Values from experiment

When TiNb4CN4 (Fm-3m) is measured, the Poisson's ratio is 0.24.
When Zr (P63/mmc) is measured, the Poisson's ratio is 0.331.
Researchers measured W (Im-3m, bcc alpha-W) and found that its Poisson's ratio is 0.288.
When Ca (Fm-3m, polycrystal, 295 K) is measured, the Poisson's ratio is 0.31.
Researchers measured Na2Ga6Te10 (R32, polycrystal, 94% dense, 295 K) and found that its Poisson's ratio is 0.22.
Researchers measured NiO (Fm-3m, 298 K) and found that its Poisson's ratio is 0.28.
Researchers measured Ti4NbC4N (Fm-3m) and found that its Poisson's ratio is 0.19.
When FeSiO3 (Pbca, 295 K) is measured, the Poisson's ratio is 0.28.
Researchers measured ZnS (P63mc) and found that its Poisson's ratio is 0.31.
Researchers measured TiB2 (P6/mmm) and found that its Poisson's ratio is 0.1063.
When Li0.95Mg0.05 (Im-3m, 298 K) is measured, the Poisson's ratio is 0.36.
When Ga2O3 (C2/m) is measured, the Poisson's ratio is 0.31.